Laboratory data

CaSi2 (P-3m1): Lattice constant a of trigonal CaSi2 compressed by an applied pressure of 12.8 GPa (pressure, not biaxial strain; absolute value, which shrinks as pressure rises) | measured | value 3.7668 A
LaAlO3 (Pm-3m): Lattice constant a of cubic LaAlO3 compressed to a hydrostatic pressure of 40.42 GPa | measured | value 3.6099 A
LaVO3 (Pnma, film, 295 K): Length of the long orthorhombic axis (c in Pbnm, b in Pnma), which lies in the film plane, under about -0.5% (compressive) biaxial strain in a pseudocubic (001) plane that is Pbnm (110); 7.8486 Å in the unstrained bulk | measured | value 7.8111 A
AlHO2 (Pmn21, 295 K): Lattice constant along the twofold screw axis (a in P21nm, c in standard Pmn21) at 5.27 GPa, down from 4.7202 A at ambient pressure | measured | value 4.6612 A